Ba2As2S4.8Se0.2 (Eg = 1.92 eV) is a semiconductor. SrCu2As2 is a metal (Eg = 0 eV).